Zn0.4Mg0.6WO4 is known to have a band gap of 4.76 eV.

With a band gap of 2.4 eV, MgZn3Te4 is a semiconductor.